For Sm2O3, the bandgap is approximately 5.0 eV. For Sm4Se3O4, $E_g$ = 1.9 eV. How wide is the bandgap in SmInO3? It's 4.12 eV. For SmSF, the bandgap is 2.53 eV. Sm is a metal, with no bandgap. What is the bandgap of SmFe4P12? It has none, as it is a metal. KSmGeSe4 is a semiconductor with a bandgap of about 2.2 eV. The accepted value for the bandgap of SiAs is 1.45 eV. For IrSi3Th, the bandgap is zero. Ca2MgSi2O7 is an insulator with a bandgap of 7.0 eV.